Bandgap
- CsNdNb2O7: 3.64 eV
- NbReSi: 0 eV
- Nb3O7F: 3.39 eV
- Nb5SiB2: 0 eV
- Nb4NiSi: 0 eV
- Nb3Ag: 0 eV